Some typical values of the band gap are 0 eV for LaIn4Au2, 0 eV for Ta3Au, 0 eV for CaAuIn2, 1.11 eV for Rb2Au2I6, 1.63 eV for Tl2Au4S3 and 1.31 eV for Cs2Au2I6.